Forbidden gap
- Ba₂ZnTeO₆: 3.52 eV
- CdTe: 1.48 eV
- RhTeCl: 0.7 eV
- Rb₂Te: 3.3 eV
- EuGa₂Te₄: 1.1 eV
- Cd0.95Be0.05Te: 1.64 eV
- Cd₃In₂Te₆: 1.16 eV
- TeI (α): 1.32 eV
- Bi2Te2.1Se0.9: 0.33 eV
- PtTe: 0 eV